The band-gap energy is 1.9 eV for CuNb2O6, 0.8 eV for BiCuSeO, 1.68 eV for CuGaSe2, 3.93 eV for ScCuCa0.05O2, 2.49 eV for K3Cu3Th2S7 and 1.5 eV for CuLaPbS3.